Gap
- dicobalt trioxide: 1.8 eV
- Ba₂CoWO₆: 2.46 eV
- Cr₃Ge: 0 eV
- Cr₃Rh: 0 eV
- holmium orthochromite: 3.29 eV
- Sb1.97Cr0.03Te3: 0.17 eV